| Compound | Band gap (eV) |
|---|---|
| Zr₃Au | 0 |
| RbCuZrSe₃ | 0.95 |
| BaHf0.365Zr0.635S3 | 1.89 |
| SnZr0.58Ti0.42Se3 | 0.78 |